Measured properties

By experiment, one obtains for Sr2CuTe0.7W0.3O6 (I4/m) a unit cell of a = 5.43 Å, c = 8.45 Å.
Measurements on K4CdAs2 (R-3m) yield a unit cell of a = 5.8 Å, c = 27.72 Å, 38.4 Å³ per atom.
By experiment, one obtains for CoH15C5N3Cl3 (P212121, 293 K) a unit cell of a = 6.7 Å, b = 9.06 Å, c = 17.7 Å, 9.9 Å³ per atom.
By experiment, one obtains for Zr0.986Hf0.014S1.51Se0.49 (P-3m1) a unit cell of c = 5.96 Å.
Measurements on FeWO4 (P2/c) yield a unit cell of 11.3 Å³ per atom.
By experiment, one obtains for LaBi3 (Pm-3m) a unit cell of a = 4.99 Å.
By experiment, one obtains for ZnCr2S4 (Fd-3m, powder, cubic normal spinel, 17 K) a unit cell of a = 9.98 Å.
By experiment, one obtains for CsInTe3O8 (P-1, 298 K) a unit cell of 17.9 Å³ per atom.
By experiment, one obtains for As2O3 (P21/c) a unit cell of 15.4 Å³ per atom.
By experiment, one obtains for SrPbO3 (Pnma, powder, 14 K) a unit cell of a = 5.95 Å.
Measurements on NdB4Os4 (P42/n) yield a unit cell of a = 7.56 Å, c = 4 Å, 12.7 Å³ per atom.
By experiment, one obtains for K0.2Rb1.8PdC2 (P-3m1, 295 K) a unit cell of a = 5.35 Å, c = 5.29 Å.
Measurements on Nb2CS2 (P-3m1) yield a unit cell of a = 3.27 Å, c = 8.55 Å, 15.8 Å³ per atom.
By experiment, one obtains for SrRuO3 (Pnma) a unit cell of a = 5.57 Å, b = 7.85 Å, c = 5.53 Å, 12.1 Å³ per atom.
Measurements on Nd4Se3O4 (Amm2) yield a unit cell of a = 8.46 Å.
By experiment, one obtains for SnS (Pnma, orthorhombic, a, setting) a unit cell of a = 4.33 Å.